LiC₁₂
Forbidden gap: 0 eV

Ca₃SiO
Forbidden gap: 0.87 eV

CaKFe₄As₄
Forbidden gap: 0 eV

Pb₃Ca
Forbidden gap: 0 eV

Ca₅In₂Sb₆
Forbidden gap: 0.64 eV

Ca₂Os₂O₇
Forbidden gap: 0.24 eV